The valence and conduction bands of magnesium arsenide (Mg₃As₂) are separated by around 2.6 eV. BaFe₄As₁₂ is a metal, with no band gap. Another example is arsenic triselenide, with a band gap of 2.1 eV. With a band gap of 0.3 eV, arsenic is a narrow-gap material. The band gap of V₃AsN is 0 eV, as it is metallic. With a band gap of 1.12 eV, Eu(ZnAs)₂ is a semiconductor. GaP0.2As0.8 possesses a band gap of around 1.65 eV. What is the band gap of cobalt diarsenide? It is approximately 0.35 eV. How wide is the band gap in Cd3As1.32P0.68? It's 0.23 eV. For Cu₃AsS₃, $E_g$ = 1.0 eV.